The band gap is 0 eV for Co2MnSi, 0 eV for Pr5Si3, 0.2 eV for RuSi0.5Ge0.5, 1.2 eV for Ir3Si5, 0 eV for SmCo9Si4 and 0 eV for LaPt2Si2.